Band gap
- copper(I) telluride (Cu2Te): 1.04 eV
- Sn1.03Te: 0.21 eV
- Ga2Se1.2Te1.8: 1.3 eV
- CuTeI: 1.4 eV
- AgPbBiTe3: 0.28 eV
- TaPdTe5: 0 eV
- thulium(II) telluride: 0.3 eV
- copper aluminum telluride: 2.06 eV
- Ca2CdTeO6: 3.9 eV
- lanthanum(III) telluride: 1.4 eV